Sr₃MgSi₂O₈ is known to have an energy gap of 5.96 eV.

MgSn(OH)₆ is a wide-gap material. Its energy gap is 4.09 eV.